LaMgNi4 has no band gap: it is a metal. BaFMgBi is known to have a band gap of about 0.9 eV. LaMg6Ga6S16 is known to have a band gap of 3.0 eV. Consider Mg3As2, which has a band gap of 2.6 eV. Another example is MgY6Si2S14, with a band gap of around 2.26 eV. CeMg2 has a band gap of 0 eV. It is a metal.